Reported measurements

formula & method & value [fraction of Cr sites] \\
\hline
CrSi2 (P6222, polycrystal): Solubility of Nb on the Cr site of CrSi2: largest Nb fraction x in Cr1-xNbxSi2 that stayed single-phase C40 after arc melting and spark plasma sintering (x up to 0.15 tried; a and c grow linearly with x up to this limit) & experiment & 0.1 \\